Ce3I(SiS4)2 is characterized by a bandgap of 2.92 eV.

W5Si3 is metallic, so its bandgap is 0 eV.

Cu2HgSnSe4 has a bandgap of 0.17 eV.

The bandgap of TlDyP2Se6 (2.03 eV) is narrower than that of BaV2SeO8 (2.13 eV).

For Fe0.17ZrSe2, $E_g$ = 0.43 eV.